Laboratory data

[measured] Na10YbSn12 (I-43m): unit cell = a = 11.177 Å, 30.35 Å³ per atom
[measured] GaSb (F-43m, film): unit cell = a = 6.093 Å